According to lab measurements, Ta0.9723Re0.0277 (Im-3m) has a Vickers hardness of 2.04 GPa.
According to lab measurements, HfB2 (P6/mmm) has a Vickers hardness of 21.5 GPa.
According to lab measurements, TlSe (I4/mcm, polycrystal, load 0.1 N) has a Vickers hardness of 0.7 GPa.
According to lab measurements, PuNi3 (R-3m, polycrystal, load 0.245 N) has a Vickers hardness of 5.64 GPa.
In the laboratory, AlPt3 (P4/mbm, polycrystal, load 98.1 N) shows a Vickers hardness of 3.92 GPa.
According to lab measurements, SrSmCuS3 (Pnma, polycrystal) has a Vickers hardness of 2.7 GPa.
In the laboratory, Y2O3 (Ia-3) shows a Vickers hardness of 6.4 GPa.
In the laboratory, HgTe (F-43m) shows a Vickers hardness of 0.333 GPa.
In the laboratory, NiAl (Pm-3m, polycrystal) shows a Vickers hardness of 2.95 GPa.
In the laboratory, SrF2 (Fm-3m, load 0.49 N) shows a Vickers hardness of 1.68 GPa.
According to lab measurements, TaC (Fm-3m, polycrystal, 99.3% dense, load 98 N) has a Vickers hardness of 14.6 GPa.
In the laboratory, PbTe (Fm-3m, load 0.98 N) shows a Vickers hardness of 0.353 GPa.
In the laboratory, Y2.985Nd0.015Ga5O12 (Ia-3d) shows a Vickers hardness of 14.7 GPa.
In the laboratory, NiSb2 (Pnnm, load 0.049 N) shows a Vickers hardness of 5.03 GPa.
In the laboratory, Ir0.93Pt0.03Cu0.01Te1.98S0.04Bi0.01 (P-3m1) shows a Vickers hardness of 1.06 GPa.
According to lab measurements, Pt0.974W0.026 (Fm-3m, load 9.81 N) has a Vickers hardness of 1.07 GPa.